| Material | $E_g$ (eV) |
|---|---|
| Y4Si3S12 | 2.5 |
| SbI3(S8)3 | 2.52 |
| Nb2PdS5 | 0 |
| SmSF | 2.53 |